Take the bandgap of Cu0.8Ag0.2In5S8 to be 1.34 eV.

In₂Se₃ (R3m) is a semiconductor whose bandgap is 1.35 eV.